- As2O3 (P21/c, 293 K): unit cell (measured) b = 12.88 Å
- Ni3S4 (Fd-3m): unit cell (measured) a = 9.47 Å
- TaBiO4 (P-1): unit cell (measured) b = 7.67 Å, c = 7.79 Å
- ZrO2 (P21/c, powder): unit cell (measured) a = 5.15 Å, b = 5.21 Å, c = 5.32 Å
- Mg2SiO4 (Pnma, 296 K): unit cell (measured) b = 5.98 Å
- LiAl3 (Pm-3m, nanostructure): unit cell (measured) a = 4.01 Å
- (NH4)2NaGaF6 (Fm-3m): unit cell (measured) a = 8.45 Å
- Fe3P (I-4, powder, tetragonal Ni3P-type, 300 K): unit cell (measured) a = 9.1 Å, c = 4.46 Å